E_g(Cs3Bi2Br4.48Cl4.52) = 2.78 eV.

Cs3Bi2Br6.75Cl2.25 possesses a band gap of 2.67 eV.

The valence and conduction bands of lead chlorofluoride are separated by around 5.2 eV.

CsTl0.9Cl3 possesses a band gap of about 2.5 eV.